Forbidden gap
- Ga0.25Al0.75As: 2.0 eV
- SrCr2As2: 0 eV